Laboratory data

| compound | hole mobility [cm²/(V s)], lab-measured |
|---|---|
| Cu3AsS4 (Pmn21, 1e+17 carriers per cm³, 295 K) | 9 |
| InTe (I4/mcm, 7.5e+19 carriers per cm³, along c, Hall, 300 K) | 10 |
| TmNiSb (F-43m, polycrystal, 97% dense, 1.9e+20 carriers per cm³, Hall, 300 K) | 17 |
| Cu2CoSnSe4 (I-42m, polycrystal, 97% dense, 6.4e+19 carriers per cm³, Hall, 298 K) | 7.7 |
| CuSbS2 (Pnma, 8.9e+17 carriers per cm³, Hall, 295 K) | 53.7 |
| AgBr (Fm-3m, Hall, 300 K) | 2 |
| SnTe (Fm-3m, polycrystal, 3.3e+20 carriers per cm³, Hall, 300 K) | 170 |
| CsPbBr3 (Pnma, drift, 295 K) | 56.5 |
| CoAs3 (Im-3, polycrystal, 99.6% dense, 5.7e+17 carriers per cm³, Hall, 295 K) | 1317 |
| Mg3Bi2 (P-3m1, 2.5e+20 carriers per cm³, in the basal plane, Hall, 295 K) | 40.1 |
| CaAsAu (P63/mmc, Hall, 300 K) | 155 |
| Sb1.80In0.20Te3 (R-3m, 2.7e+19 carriers per cm³, Hall, 300 K) | 83 |